For K2Cd(SeO3)2, E_g = 4.77 eV. LaFS0.25Se0.75 is a semiconductor with a band gap of about 2.28 eV. Ba2Cr4GeSe10 possesses a band gap of 0.64 eV. For Li2HgGeSe4, E_g = 2.27 eV. HfS1.2Se0.8 is a semiconductor. Its band gap is approximately 1.66 eV. Another example is Ba2GaSe4, with a band gap of around 1.63 eV.